Table 5. Band gap of some solids
Material	E_g (eV)
AgPbBiSe3	0.48
Pb4SCl6	2.5
barium orthoplumbate	1.7
Pb5Sb8S17	1.5